Ti0.99Sn0.01O2 possesses a band gap of around 3.32 eV.

What is the band gap of RhSn2? It has none, as it is a metal.

The band gap is 2.47 eV in CsInSn2S6, against 0.38 eV in Ge0.825Sn0.175.